Measured properties

composition	band topology (measured)
PtGa (P213, by angle-resolved photoemission, on a single crystal)	touching
Co3Sn2S2 (R-3m, a magnetic Weyl semimetal, at 20 K, by angle-resolved photoemission, on a single crystal)	touching